{"formula": "Na (Im-3m, film, 40.8 nm, 80 K)", "source": "experimental", "work function [eV]": 2.41}
{"formula": "Au (Fm-3m, (111) face)", "source": "experimental", "work function [eV]": 5.31}
{"formula": "La0.8Sr0.2B6 (Pm-3m)", "source": "experimental", "work function [eV]": 2.552}
{"formula": "Ta (Im-3m, (211) face)", "source": "experimental", "work function [eV]": 4.45}